Values from experiment

Be13Er (Fm-3c, by neutron diffraction) | experimental | Néel temperature 2.8 K